| Material | Band gap (eV) |
|---|---|
| Na0.3K0.7Ag2PS4 | 2.89 |
| NaSnP | 0.95 |
| NaOsO3 | 0.1 |
| Na2MoO4 | 4.57 |
| Na3Sb | 1.1 |
| NbCl5 | 2.7 |